Cu2.03Zn1.04Ge0.66Si0.31Se4 is characterized by a forbidden gap of 1.47 eV.

Eg(OsSi) = 0.34 eV.

IrSiY has a forbidden gap of 0 eV. It is a metal.

Cu2SrSiS4 exhibits a forbidden gap of 3.04 eV.

What is the forbidden gap of NbReSi? It has none, as it is a metal.

Consider KEuSiS4, which has a forbidden gap of approximately 1.72 eV.